Table 5. Band gap of some solids
Material	$E_g$ (eV)
FeNb₂O₆	2.08
K₂Fe₄O₇	1.44
BaFe₂Se₃	0.25
FeSb₂Te	0.27
SrFe₄As₁₂	0
Al₂(FeSi)₃	0.18